Take the band gap of BiOBr0.625I0.375 to be about 1.84 eV. How wide is the band gap in Ba0.999Eu0.001ClI? It's 6.26 eV. With a band gap of 1.49 eV, IrI3 is a semiconductor. What is the band gap of Rb2Au2I6? It is approximately 1.11 eV. Cs2TeI6 (E_g = 1.5 eV) is a semiconductor. For BiOI, E_g = 1.79 eV. Cs2NaScI6 has a 3.1 eV band gap. The band gap of PbSbO2I (2.48 eV) is narrower than that of AgIO3 (3.4 eV). For TlSn2I5, E_g = 2.14 eV.